{"formula": "Mn2O3 (Pbca, 298.15 K)", "source": "lab-measured", "heat capacity [J/(mol K)]": 109}